Laboratory data

Task: give the experimental result for CaGeO3 (Pnma, 295 K).
Answer: unit cell a = 5.27 Å, b = 7.447 Å, c = 5.261 Å